Bandgap
- CuI: 3.0 eV
- CuCo2O4: 1.38 eV
- CuBi2O4: 1.75 eV
- Cu6Ge6O24H12: 3.76 eV